Cd0.99Be0.01Te
Band gap: 1.53 eV

Cd5Te4Se
Band gap: 1.43 eV

CdIn2Se2S2
Band gap: 1.95 eV

cadmium thiogallate (CdGa2S4)
Band gap: 3.44 eV

cadmium(II) iodide (CdI2)
Band gap: 3.5 eV

cadmium telluride (CdTe)
Band gap: 1.48 eV